Measurements on C2H3O4N2 (P-1, 297 K) yield a unit cell of 10.5 Å³ per atom. By experiment, one obtains for CuCrO2 (R-3m, 3-layer polytype, powder) a unit cell of a = 2.97 Å, c = 17.09 Å.